compound & method & Vickers hardness [GPa] \\
\hline
Pt0.912Cr0.088 (Fm-3m, load 9.81 N) & experiment & 1.22 \\